PbBiO2Cl has a wider band gap (2.55 eV) than TlPb2Br3I2 (2.53 eV).

PbTl2 is a metal, with no band gap.

What is the band gap of Pb3Yb? It has none, as it is a metal.

With a band gap of around 1.6 eV, Pb4SeBr6 is a semiconductor.

Pb2.8SBr1.8I1.9's band gap is 2.29 eV.

PbHg3Ti4O12 exhibits a band gap of 2.12 eV.

PbSeO3 possesses a band gap of 3.17 eV.

The conduction band of CsPbBr2Cl lies around 2.57 eV above its valence band.

PbSnS2 possesses a band gap of approximately 1.05 eV.